Laboratory data

SiO2 (P3221): Tilt angle of the SiO4 tetrahedra about the twofold axes in alpha-quartz under 61.4 kbar of hydrostatic compression (Grimm-Dorner angle, zero in beta-quartz; more negative means more tilted); it is -16.37 degrees at 1 atm | experimental | value -23.47 degrees
Zr(MnGe)6 (P6/mmm, powder, 2 K): Approximate cone half-angle (tilt of the Mn moments away from the c axis) at 2 K in the double-cone antiferromagnetic state; the moments lie along c above about 50 K | experimental | value 6 degrees
NaNbO3 (R3c, powder, 100 K): Antiphase tilt angle of the NbO6 octahedra about the threefold axis in R3c NaNbO3 with 30% of the Na replaced by K, at 100 K (the angle itself, not a change) | experimental | value 6.94 degrees
GeO2 (P3221): Ge-O-Ge bridging angle of quartz-type GeO2 under 5.57 GPa of hydrostatic pressure (11% volume decrease; not biaxial strain), down from 130.0 degrees at ambient pressure | experimental | value 123.4 degrees